RbCuTeS3 is known to have a gap of 1.95 eV. The gap of Cu2HgSnSe4 is 0.17 eV. Cu3Cd2In3S8's gap is 1.43 eV. Cu2PbSiS4's gap is around 1.69 eV. Cu2MnGeS4 and Cu2Ga2.4ZnS5.6 have gaps of 2.21 and 2.3 eV, respectively.